CuIn₅S₈ (E_g = 1.3 eV) is a semiconductor.

Nb₂CS₂ has no band gap: it is a metal.

The band gap in La0.92Bi1.08S3 amounts to about 0.98 eV.

The valence and conduction bands of SrS are separated by 4.1 eV.